Table 9. Band gap of some solids
Material	Eg (eV)
Li2ZnSnSe4	2.0
LiInO2	4.0
Li4MgGe2S7	4.12
Li2O2	3.0
LiMn2O4	1.2
Li2O	8.0